The band gap of K2Cd3Te4 is 2.26 eV.

Rh2Te is metallic, so its band gap is 0 eV.

Eg(nickel orthotellurate (Ni3TeO6)) = 2.6 eV.

Ba2CdTeO6 is a wide-gap material with a band gap of 3.3 eV.

The band gap of cobalt ditelluride (CoTe2) is 0 eV, as it is metallic.

The valence and conduction bands of Tl2SnTe5 are separated by 0.25 eV.